Band gap
- Cu₂Se: 1.2 eV
- Ga2Se0.6Te2.4: 1.2 eV
- Cu₂OSeO₃: 2.5 eV
- K₂EuSiSe₅: 2.0 eV